Another example is Ba2As1.25Sb0.75S5, with a forbidden gap of about 1.82 eV.

The forbidden gap of DyNiSb (0.13 eV) is narrower than that of cobalt diantimonide (CoSb₂) (0.17 eV).

E_g(Cs₄CuSb₂Cl₁₂) = 1.0 eV.